Take the band gap of calcium titanium trioxide to be approximately 3.5 eV.

Calcium orthoplumbate is a semiconductor with a band gap of 2.94 eV.

The band gap in calcium iodide (CaI2) amounts to approximately 6.0 eV.

For Ca3Co4Sn13, the band gap is zero.